Measured properties

compound & method & unit cell \\
\hline
FeC6O2N10H8S2 (P-1, 173 K) & experiment & 11.85 Å³ per atom \\
RbErO2 (R-3m) & experiment & a = 3.45 Å, c = 19.4 Å, 16.66 Å³ per atom \\
Ba0.256Sr0.744TiO3 (Pm-3m) & experiment & a = 3.925 Å \\
BaTiO3 (P63/mmc, 296 K) & experiment & a = 5.724 Å, c = 13.965 Å, 13.21 Å³ per atom \\
CaNiP2O7 (P-1) & experiment & a = 6.433 Å, b = 6.536 Å, c = 6.515 Å \\
Li12Al3Si4 (I-43d) & experiment & a = 10.62 Å, 15.76 Å³ per atom \\
LuZrSb (I4/mmm, powder) & experiment & c = 15.952 Å \\
Hg3Cl2O2 (P21/c) & experiment & 19.60 Å³ per atom \\
Nb3Sn (Pm-3n) & experiment & a = 5.289 Å \\
BaU11Ge2O38 (P-31c, 296 K) & experiment & a = 10.201 Å, c = 17.157 Å, 14.87 Å³ per atom \\
BaCaC2O6 (P21) & experiment & 13.43 Å³ per atom \\
CaCO3 (R-3c) & experiment & a = 4.99 Å, c = 17.061 Å, 12.26 Å³ per atom \\
MgFe4NiO8 (Fd-3m) & experiment & a = 8.34 Å \\
CsGd(MoO4)2 (P2/c, powder) & experiment & a = 9.529 Å, b = 5.082 Å, c = 8.056 Å \\
Mn0.997Li0.003Te (P63/mmc, 4 K) & experiment & a = 4.114 Å, c = 6.662 Å \\
InAu3 (Pmmn) & experiment & a = 4.746 Å, b = 5.864 Å, c = 5.168 Å, 17.98 Å³ per atom \\
Ni0.9Zn0.1Al2O4 (Fd-3m) & experiment & a = 8.031 Å \\
RbAuS (Cmcm) & experiment & a = 6.639 Å, b = 8.119 Å, c = 6.596 Å, 29.63 Å³ per atom \\
Ta2MnZn2O8 (C2/c) & experiment & a = 19.286 Å, b = 5.922 Å, c = 5.228 Å \\
Ga3Ni5 (Cmmm) & experiment & a = 6.72 Å, b = 7.53 Å, c = 3.77 Å, 11.92 Å³ per atom \\
GdCo1.5Ni3.5 (P6/mmm) & experiment & a = 4.931 Å, c = 3.971 Å \\
FeSnRu2 (Fm-3m) & experiment & a = 6.202 Å, 14.91 Å³ per atom \\
ZnPd5Se (P4/mmm, 100 K) & experiment & a = 3.936 Å, c = 6.913 Å \\
La3InN (Pm-3m) & experiment & a = 5.128 Å \\
CuH6C4O6 (P21/c, 293 K) & experiment & 9.67 Å³ per atom \\
Ba4B11O20F (Cmc21, 296 K) & experiment & a = 18.811 Å, b = 10.715 Å, c = 8.603 Å, 12.04 Å³ per atom \\
Ni2.95GeTe2 (P63/mmc) & experiment & a = 3.911 Å, c = 16.022 Å \\
K2Hg3Ge2S8 (C2, 293 K) & experiment & 25.76 Å³ per atom \\
KO2 (I4/mmm) & experiment & a = 4.033 Å, c = 6.699 Å \\
Y(MnSi)2 (I4/mmm, powder) & experiment & a = 3.929 Å, c = 10.417 Å \\
C9H9NO3 (P-1, 100 K) & experiment & 9.22 Å³ per atom \\
Ba2Nb5O9 (P4/mmm) & experiment & a = 4.171 Å, c = 12.226 Å, 13.29 Å³ per atom \\